Another example is ZrSSe, with a band gap of 1.46 eV. SnS1.2Se0.8 ($E_g$ = 1.71 eV) is a semiconductor. Trinickel tetraselenide (Ni₃Se₄) is a metal, with no band gap. Arsenic(III) selenide has a 2.1 eV band gap. KCu₄Se₃ has a band gap of 0 eV. It is a metal. TmMo₆Se₈ is metallic, so its band gap is 0 eV. Another example is KH₃(SeO₃)₂, with a band gap of 4.88 eV. The conduction band of Li₅GaSe₄ lies 3.2 eV above its valence band. NaInS0.5Se1.5 ($E_g$ = 2.48 eV) is a semiconductor. $E_g$(Bi₂TeSe₂) = 0.25 eV.